{"formula": "H7C3N3O5 (C2/c, 150 K)", "source": "experimental", "unit cell": "8.93 Å³ per atom"}
{"formula": "Sc3IrC4 (Immm, polycrystal)", "source": "experimental", "unit cell": "a = 3.396 Å, b = 4.45 Å, c = 12.245 Å"}
{"formula": "WTe2 (Pmn21, orthorhombic Td, (literature setting)", "source": "experimental", "unit cell": "a = 6.282 Å, b = 3.496 Å"}
{"formula": "SrP2O6 (P21/c)", "source": "experimental", "unit cell": "13.76 Å³ per atom"}